The conduction band of Na₈Sn₂(Ge₂S₆)₂ lies 2.06 eV above its valence band.

The gap of HfGeTe₄ (0.6 eV) is narrower than that of Pb₂GeS₄ (2.29 eV).

Na₂ZnGe₂Se₆ is a semiconductor whose gap is around 2.36 eV.